Table 5. Band gap of some solids
Material	E_g (eV)
RuS1.95	1.36
Mo4Ru2Se8	1.3
ruthenia (RuO2)	0
LaRuSi3	0